Reported measurements

As measured, EuO0.96 (Fm-3m, film, 4.4 nm, for Eu, 5 K) is found to have an ordered moment of 6.8 μB.
GaFeO3 (Pna21, for Fe) was studied experimentally, and its ordered moment equals 4.5 μB.
LiNi0.5Mn1.5O4 (P4332, at 5 K, by neutron diffraction, on a powder, for Ni) was studied experimentally, and its ordered moment equals 1.6 μB.
As measured, CeSiHRu (P4/nmm, powder, for Ce, 1.5 K) is found to have an ordered moment of 1.68 μB.
As measured, Tb0.6La0.4RhIn5 (P4/mmm, tetragonal HoCoGa5-type, for Tb) is found to have an ordered moment of 8.8 μB.
As measured, Sr2IrO4 (I41/acd, tetragonal layered perovskite, for Ir) is found to have an ordered moment of 0.36 μB.
As measured, CeCoGe3 (I4mm, tetragonal BaNiSn3 type, for Ce, 2 K) is found to have an ordered moment of 0.405 μB.
As measured, TbNi4B (P6/mmm, powder, for Tb, 1.6 K) is found to have an ordered moment of 5.7 μB.